| Crystal | Eg (eV) |
|---|---|
| NiTi | 0 |
| YNi5 | 0 |
| RbNi2Se2 | 0 |
| CeAl4Ni | 0 |
| Cu0.9Ni0.1 | 0 |
| CeNiGe2 | 0 |